Measured properties

compound & method & band gap [eV] \\
\hline
Sb4Br2O5 (P21/c, powder, UV-vis absorption edge) & experiment & 3.4 \\